Cr₂Ge₂Te₆ is a semiconductor with a bandgap of about 0.6 eV. Consider PbGeS₃, which has a bandgap of approximately 2.57 eV. Na₂SrGeS₄ has a wider bandgap (3.8 eV) than SrGe₂O₃S₂ (3.73 eV). Na₂Ga₂GeS₆ is a wide-gap material with a bandgap of approximately 3.29 eV. CsBiGeS₄'s bandgap is 2.28 eV. Tl₂CdGeSe₄ and BaGeOS₂ have bandgaps of 1.71 and 4.43 eV, respectively. CuInGeSe₄ (Eg = 1.26 eV) is a semiconductor. SrGeO₃ (Pm-3m) is a semiconductor whose bandgap is around 2.7 eV.